{"formula": "MgAl2O4 (Fd-3m, spinel, 300 K)", "source": "experimental", "bulk modulus [GPa]": 192}